The band gap is 4.2 eV for CsLiMoO₄, 2.42 eV for CsAgCdS₂, 2.47 eV for CsCdSmSe₃, 2.88 eV for Cs3Sb0.48Bi1.52Cl9, 1.63 eV for Cs₂Hg₆S₇, 8.3 eV for CsCl, 2.72 eV for CsPbBr1.5Cl1.5, 2.26 eV for CsSnCl1.5Br1.5, 1.2 eV for CsHfCuSe₃ and 3.38 eV for Cs₄PbI₆.